Experimental results

LuPO4 (I41/amd) by measurement -> Eu2+ absorption energy 2.9 eV